| Compound | Band gap (eV) |
|---|---|
| NaH3(SeO3)2 | 4.95 |
| Bi2O3 (α) | 2.85 |
| Ti0.96Cu0.04O2 | 3.06 |
| gadolinium cuprate (Gd2CuO4) | 1.41 |
| manganese monoxide | 3.6 |
| (Al0.11Ga0.89)2O3 | 4.88 |